The valence and conduction bands of BaCeCuS3 are separated by 1.8 eV.

$E_g$(Cs2HgSn3S8) = 2.72 eV.

It takes about 2.05 eV to lift an electron across the band gap of SrCdSnS4.

Cu2GeS1.8Se1.2's band gap is 1.43 eV.

Zinc disulfide's band gap is 2.7 eV.

Take the band gap of boron thiophosphate to be approximately 3.3 eV.